Table 7. Bandgap of some solids
Material	Eg (eV)
GeSnS3	2.23
La2SnSe5	1.65
Ba8Sn4S15	2.31
RbSnAsS5	2.07
SnTaS2	0
Cs2HgSn3Se8	1.96
TlGaSn2Se6	1.86
In4SnSe4	1.6
SnBi2S4	0.54
Cs2SnP2Se6	2.06